Some typical values of the energy gap are 2.18 eV for Bi4O5I2, 0.36 eV for Bi1.1Sb0.9Te2S, 3.71 eV for BaBiClO2 and 0.3 eV for AgBiTe2.